The band gap of C₁₈H₁₀Cl₂O₂S₂ is approximately 2.08 eV. H₂O has a 7.4 eV band gap. How wide is the band gap in H₂? It's around 15.0 eV. Take the band gap of C₆H₆ to be 8.0 eV.